Table 3. Band gap of some solids
Material	Eg (eV)
K2Zn3Se4	3.0
K3Sm(AsS4)2	2.2